Some typical values of the band gap are 0 eV for EuCu5 and 1.8 eV for EuSe.